Reported measurements

- CrO2 (P42/mnm, powder, 5 K): Field-induced magnetization per cation at 5 K in 50 kOe, not saturated, with V replacing 50% of the Cr (antiferromagnetic; undoped CrO2 saturates at 1.89 muB): value (measured) 0.09 muB per cation